Energy gap
- Nb5Si3: 0 eV
- Ba3LaNb3O12: 4.07 eV
- Os2Nb: 0 eV
- Nb4NiSi: 0 eV